For CoGeTe, the band gap is 0.6 eV. E_g(dicopper telluride) = 1.04 eV. Dicerium tritelluride (Ce₂Te₃) is a semiconductor. Its band gap is 1.2 eV. Going from thulium monotelluride (TmTe) to Ba₃Ge₂O₄Te₃, the band gap rises from 0.3 eV to 2.08 eV. The valence and conduction bands of zirconium pentatelluride (ZrTe₅) are separated by 0.07 eV. Another example is bismuth tellurium iodide (BiTeI), with a band gap of 0.38 eV. Gadolinium monotelluride (GdTe) is a metal (E_g = 0 eV). Cr₂Ge₂Te₆'s band gap is around 0.6 eV. Tl₂TeI₆ is a semiconductor with a band gap of 1.47 eV.